PrLuSe₃
Bandgap: 1.56 eV

Rb₂MnP₂Se₆
Bandgap: 2.41 eV

BaTiSe₃
Bandgap: 0.2 eV

Cs₂SnAs₂Se₉
Bandgap: 1.45 eV

Cs₂HgSn₃Se₈
Bandgap: 1.96 eV

HfS1.6Se0.4
Bandgap: 1.73 eV

LaMo₆Se₈
Bandgap: 0 eV

Ga0.6In1.4Se3
Bandgap: 2.09 eV

Li0.5Ag0.5GaSe2
Bandgap: 2.2 eV

Cu2.03Zn1.04Ge0.66Si0.31Se4
Bandgap: 1.47 eV